Measured properties

[measured] Hf (P63/mmc, 2012 K): Decrease in specific heat at constant pressure when hafnium (3.12 wt% Zr) transforms from hcp to bcc at 2012 K, both phases extrapolated to the transition (positive = bcc is lower; equal to 12.9% of the hcp value): value = 0.0283 J/(g K)